Rb6(PS5)(P2S10)
Band gap: 2.3 eV

Cu2ZnSiS4
Band gap: 3.04 eV

BaSr2Sc2Cu2S2O5
Band gap: 3.21 eV

K2Sn2S5
Band gap: 2.36 eV

LiLaSiS4
Band gap: 3.71 eV

Ba3GeS5
Band gap: 3.0 eV